InAs (F-43m, film): Slope of the InAs-like zone-centre LO phonon frequency with Sb fraction x in fully relaxed InAs1-xSbx; negative means the mode softens as Sb replaces As by measurement -> value -32 cm-1 per unit x